The bandgap of In8S2.82Te12.18 is around 1.12 eV. Take the bandgap of Sr2GeGa2S6O to be about 3.15 eV. SnS0.3Se0.7 is known to have a bandgap of 0.91 eV. The bandgap is 1.6 eV in Sn2SbS1.8Se0.2I3, against 1.3 eV in CuIn5S8. It takes 0.9 eV to lift an electron across the bandgap of chromium antimony trisulfide.